Energy gap
- CdCNi3: 0 eV
- Sc3CoC4: 0 eV
- C6H6: 8.0 eV
- Cr2GaC: 0 eV